Some typical values of the bandgap are 0 eV for Rb0.25WO3, 3.34 eV for Pr3WO6Cl3, 3.5 eV for CsLi0.2W1.8O6, 4.0 eV for ZrW2O8, 9.3 eV for Xe and 2.38 eV for MgY2S4.